Table 3. Band gap of some solids
Material	$E_g$ (eV)
PdSe	0.2
Sc2Se3	2.13
AgFeSe2	0.23
SnS1.62Se0.38	1.79
Pr4Se3O4	1.87
NiPSe3	1.2
Cs2HgSe2(H2O)2	2.4
CuInS0.8Se1.2	1.09
SrZnSnSe4	2.14
Cu2GeS1.2Se1.8	1.26